Os3Th7 is a metal, with no bandgap. What is the bandgap of LaOs4Sb12? It has none, as it is a metal. The bandgap of YbOs4Sb12 is 0 eV, as it is metallic. OsNb3 is a metal (Eg = 0 eV). Ni3TeO6 has a wider bandgap (2.6 eV) than Cs2O (2.0 eV).